Dy2Mo2O7 has a 0.17 eV band gap.

Magnesia possesses a band gap of 7.8 eV.

For chromium vanadate, $E_g$ = 2.6 eV.

Consider Na3BiO4, which has a band gap of about 2.61 eV.